LiNb0.25Ta0.75O3 ($E_g$ = 4.18 eV) is a wide-gap material.

K6Sb12O18(SbS3)2 is characterized by a band gap of 2.25 eV.

Lanthanum copper oxytelluride and Zn0.95Mg0.05O have band gaps of 2.31 and 3.26 eV, respectively.